Another example is NaLiZnS2, with a band gap of around 3.41 eV.

Lithium oxide (Eg = 8.0 eV) is an insulator.

The accepted value for the band gap of lithium iodide (LiI) is 6.1 eV.

Take the band gap of lithium calcium aluminium fluoride to be 12.65 eV.

Another example is LiEuAsS3, with a band gap of approximately 2.0 eV.

What is the band gap of LiRh? It has none, as it is a metal.